Cu2ZnSn0.8Si0.2Se4 is known to have a bandgap of 1.3 eV.

With a bandgap of around 2.95 eV, Sr₂ScO₃CuSe is a semiconductor.